Eg(strontium bromide iodide (SrIBr)) = 5.7 eV.

It takes 3.0 eV to lift an electron across the forbidden gap of copper monoiodide.

Calcium iodide (CaI₂) is an insulator with a forbidden gap of 6.0 eV.

How wide is the forbidden gap in Cs2SnI5.28Br0.72? It's 1.29 eV.

The accepted value for the forbidden gap of BaBrI is 5.58 eV.

Going from SnSe0.67S0.3I0.03 to Cs2SnI5.28Cl0.72, the forbidden gap rises from 0.97 eV to 1.38 eV.

Tl₄PbI₆ is known to have a forbidden gap of 2.35 eV.

The forbidden gap in Ge₃₈Sb₈I₈ amounts to around 1.16 eV.

Bismuth triiodide (BiI₃) possesses a forbidden gap of 1.7 eV.